Measured properties

CuH3C5N2ClO2 (Pbcm, 298 K) | measured | unit cell a = 6.549 Å, b = 9.428 Å, c = 10.642 Å, 11.73 Å³ per atom
KDySe2O8 (Pna21) | measured | unit cell a = 27.47 Å, b = 5.657 Å, c = 8.989 Å, 14.55 Å³ per atom
Li4H4Rh (I4/m) | measured | unit cell c = 4.09 Å
YCd4B3O10 (Cm, 293 K) | measured | unit cell 11.94 Å³ per atom
C8H10FeN4O6S2 (P-1, 300 K) | measured | unit cell 10.16 Å³ per atom
Pb0.77Sn0.23Se (Fm-3m) | measured | unit cell a = 6.101 Å
Mn0.9Zn0.1V2O4 (I41/a, tetragonal distorted spinel, 6 K) | measured | unit cell a = 6.02 Å, c = 8.451 Å
Fe0.5TiS2 (C2/m, powder, monoclinic Cr3S4-type, I12/m1 setting, 300 K) | measured | unit cell a = 5.95 Å, b = 3.421 Å, c = 11.497 Å
H3C6Br3O2 (P212121, 120 K) | measured | unit cell a = 4.107 Å, b = 12.855 Å, c = 15.296 Å, 14.42 Å³ per atom
Ce3PtIn11 (P4/mmm, tetragonal Ce3PdIn11 type) | measured | unit cell a = 4.687 Å, c = 16.842 Å
C4H9O2N3 (P21/c, 290 K) | measured | unit cell 8.59 Å³ per atom
ZnWO4 (P2/c) | measured | unit cell a = 4.693 Å, b = 5.721 Å, c = 4.928 Å
C8H7 (C2/c, 223 K) | measured | unit cell 8.54 Å³ per atom
Ba2PdO2F2 (I4/mmm) | measured | unit cell a = 4.14 Å, c = 14.046 Å, 17.19 Å³ per atom
Na6PbO5 (I4mm) | measured | unit cell a = 7.707 Å, c = 5.545 Å, 13.72 Å³ per atom
PbC8N6 (P31m) | measured | unit cell a = 14.144 Å, c = 4.09 Å, 15.75 Å³ per atom
NbS2 (P-6m2, film, 1 layer) | measured | unit cell a = 3.31 Å
SrMnO3 (P63/mmc, powder, 4H hexagonal) | measured | unit cell a = 5.443 Å, c = 9.07 Å
MnCN10H6 (P21/c, 200 K) | measured | unit cell 11.11 Å³ per atom
PH8CSN3O4 (C2/c, 293 K) | measured | unit cell 9.82 Å³ per atom
NaHg (Cmcm) | measured | unit cell a = 7.19 Å, b = 10.79 Å, c = 5.21 Å, 25.26 Å³ per atom
C11H9 (P-1, 293 K) | measured | unit cell 8.83 Å³ per atom
Ca13Ge22Au50 (Im-3, 293 K) | measured | unit cell a = 14.67 Å, 18.57 Å³ per atom
CrSiTe3 (R-3, rhombohedral layered, hexagonal setting) | measured | unit cell a = 6.76 Å, c = 20.67 Å
ZrRuP (P-62m, powder) | measured | unit cell a = 6.459 Å, c = 3.778 Å
Rb2Ta15O32 (R-3) | measured | unit cell a = 7.819 Å, c = 35.93 Å
CeTiGe (I4/mmm, polycrystal) | measured | unit cell a = 4.149 Å, c = 15.909 Å
LaNiBN (P4/nmm) | measured | unit cell a = 3.73 Å
Ta2MnZn2O8 (C2/c) | measured | unit cell 11.48 Å³ per atom
H3CO3 (P21/c, 100 K) | measured | unit cell 8.73 Å³ per atom
Sr3BPO3 (P63/mmc) | measured | unit cell a = 5.259 Å, c = 12.706 Å, 19.02 Å³ per atom
HfB4Ir3 (P63/m) | measured | unit cell a = 7.548 Å, c = 3.487 Å, 10.75 Å³ per atom